Band-gap energy
- Cd4P2Cl3: 2.21 eV
- CrAg(PS3)2: 1.32 eV
- potassium pentadecaphosphide: 1.8 eV
- Na0.3K0.7Ag2PS4: 2.89 eV